Forbidden gap
- Pb0.88Ge0.12Se: 0.28 eV
- Zn0.9Ge0.9Ga0.2N2: 3.05 eV